| Compound | Band-gap energy (eV) |
|---|---|
| Ag2GeO3 | 1.8 |
| Tl2Ge2Se5 | 2.0 |
| Cs2ZnGe3Se8 | 2.31 |
| YCr6Ge6 | 0 |
| LaPt4Ge12 | 0 |
| Ge0.946Sn0.054 | 0.61 |
| Sr(ZnGe)2 | 0 |
| Ge7Ir3 | 0 |
| BaGa2GeS6 | 3.26 |
| Ge2Zr | 0 |